Another example is Sr₂SnS₅, with a band gap of 2.38 eV. BaCu2Ge0.3Sn0.7Se4 has a 1.57 eV band gap.